The band gap of GeS0.79Se0.21 is 1.49 eV.

The accepted value for the band gap of KSnAsS5 is 2.11 eV.

What is the band gap of Bi2Te1.5S1.5? It is about 0.2 eV.

Sr2Sb2S3O2 is characterized by a band gap of about 2.44 eV.

BaHf0.331Zr0.669S3 has a band gap of 1.88 eV.

LaS0.813Se0.187F is a semiconductor. Its band gap is about 2.53 eV.